Band-gap energy
- Rb2ZrCl4Br2: 3.78 eV
- rubidium iodate: 4.0 eV
- Rb3Cu8Se6: 0 eV
- RbTaN2: 2.5 eV
- Rb6(PS5)(P2S10): 2.3 eV
- RbCuZrS3: 1.44 eV